Experimental results

When Eu3Ga2P4 (C2/c, 90 K) is measured, the unit cell is 24.00 Å³ per atom.

When RbPrSe2 (R-3m, 153 K) is measured, the unit cell is a = 4.352 Å, c = 23.655 Å.

When Nb2H8C5Cl8O5 (P21/c, 173 K) is measured, the unit cell is 15.98 Å³ per atom.

When CuH5C2IN (C2/c, 293 K) is measured, the unit cell is 12.18 Å³ per atom.

Researchers measured Ca2SiO4 (P21/c) and found that its unit cell is 12.36 Å³ per atom.

Researchers measured C6H15O4N (C2, 173 K) and found that its unit cell is 8.24 Å³ per atom.

When TiMo2 (Im-3m) is measured, the unit cell is a = 3.175 Å.

When Nb2Si0.749C (P63/mmc) is measured, the unit cell is a = 3.196 Å, c = 12.548 Å.

Researchers measured ThTe3 (P21/m, 100 K) and found that its unit cell is a = 6.173 Å, b = 4.362 Å, c = 10.416 Å.

Researchers measured C3H4O2 (P21, 150 K) and found that its unit cell is 8.67 Å³ per atom.

When Na2Cu(CO3)2 (P21/c, powder) is measured, the unit cell is a = 5.645 Å, c = 6.171 Å.

When LiCoCrF6 (P42/mnm) is measured, the unit cell is c = 9.133 Å.

When Cs3MnI3Cl2 (P4212, 296 K) is measured, the unit cell is a = 14.412 Å, c = 15.211 Å.

Researchers measured Mn3BO5 (Pbam) and found that its unit cell is a = 9.26 Å, b = 12.415 Å, c = 3.05 Å, 9.74 Å³ per atom.

When BiTe (P-3m1) is measured, the unit cell is a = 4.422 Å, c = 24.05 Å, 33.94 Å³ per atom.

Researchers measured CuBiTeO (P4/nmm, powder) and found that its unit cell is a = 4.04 Å, c = 9.52 Å.

When Rb2CaH4 (I4/mmm) is measured, the unit cell is a = 4.498 Å, c = 14.829 Å, 21.43 Å³ per atom.

Researchers measured Mg8B5IN10 (Imma) and found that its unit cell is a = 9.35 Å, b = 13.535 Å, c = 11.194 Å, 14.76 Å³ per atom.

Researchers measured KVBP2HO9 (P-1, 295 K) and found that its unit cell is 11.39 Å³ per atom.

When Ge (P43212, ST12 tetragonal (Ge-III)) is measured, the unit cell is a = 5.933 Å, c = 6.98 Å.

When KGaP4O12 (C2/m) is measured, the unit cell is 14.46 Å³ per atom.

When SnP2H16C6O6 (P21/c, 293 K) is measured, the unit cell is 10.64 Å³ per atom.

Researchers measured Ca6Cd11Pt (Pnma, 293 K) and found that its unit cell is a = 18.799 Å, b = 5.986 Å, c = 15.585 Å, 24.36 Å³ per atom.

Researchers measured La2C2.949 (I-43d, 300 K) and found that its unit cell is a = 8.81 Å.

When PrSi2Ni2 (I4/mmm) is measured, the unit cell is a = 4.047 Å, c = 9.626 Å, 15.77 Å³ per atom.

When LaBaCoTaO6 (Fm-3m) is measured, the unit cell is a = 8.067 Å.

Researchers measured ZnCr2O4 (Fd-3m) and found that its unit cell is a = 8.297 Å, 10.20 Å³ per atom.

Researchers measured K2AgAs3Se6 (P21/c) and found that its unit cell is 27.89 Å³ per atom.

Researchers measured SrAu1.8Ge2.2 (I4/mmm) and found that its unit cell is a = 4.521 Å, c = 10.336 Å.

When PdPbO2 (Imma) is measured, the unit cell is a = 5.463 Å, b = 9.46 Å, c = 4.66 Å, 15.05 Å³ per atom.

When Ba3P14 (P21/c) is measured, the unit cell is 24.94 Å³ per atom.

When Ba6Na2Mn2Ru2O17 (P63/mmc) is measured, the unit cell is a = 5.832 Å, c = 29.531 Å, 15.00 Å³ per atom.